Bandgap
- La(CoB)2: 0 eV
- B6P: 3.3 eV
- CoB: 0 eV
- La2CaB10O19: 8.3 eV